| Material | Band gap (eV) |
|---|---|
| Xe | 9.3 |
| KYGeS4 | 3.15 |
| Y2Cl3 | 1.14 |
| Y2S3 | 2.58 |
| TeY | 0 |
| Y5Ge3 | 0 |
| Y2SiO5 | 6.69 |
| YRh4B4 | 0 |
| YHg3 | 0 |
| Y2C2Br2 | 0 |